CsLi2(HO)3 (P21/m) was studied experimentally, and its unit cell equals a = 6.519 Å, b = 5.271 Å, c = 6.401 Å. Ce0.7Sm0.3O1.85 (Fm-3m, fluorite) was studied experimentally, and its unit cell equals a = 5.441 Å. RbNaCr2O7 (P21/c) was studied experimentally, and its unit cell equals 16.41 Å³ per atom. As measured, HoPdBi (F-43m, powder, half-Heusler (MgAgAs-type)) is found to have a unit cell of a = 6.613 Å. Cu3As0.2Sb0.8S4 (I-42m) was studied experimentally, and its unit cell equals a = 5.366 Å, c = 10.69 Å. As measured, NaCeF4 (P-6) is found to have a unit cell of a = 6.154 Å, c = 3.782 Å. C10H10Br4N2Zn (P21/c, 173 K) was studied experimentally, and its unit cell equals a = 7.803 Å, b = 20.594 Å, c = 9.76 Å. As measured, C13H4O2S5 (P-1, 296 K) is found to have a unit cell of 13.78 Å³ per atom. MnH11C3SNO7 (P21/c, 295 K) was studied experimentally, and its unit cell equals 10.03 Å³ per atom. LuAsO4 (I41/amd) was studied experimentally, and its unit cell equals a = 6.949 Å, c = 6.23 Å. Rb5Ti6AgSe27 (P31c, 153 K) was studied experimentally, and its unit cell equals a = 13.266 Å, c = 13.908 Å, 27.17 Å³ per atom. KClO2 (Cmcm, 293 K) was studied experimentally, and its unit cell equals a = 6.145 Å, b = 6.38 Å, c = 7.375 Å, 18.07 Å³ per atom.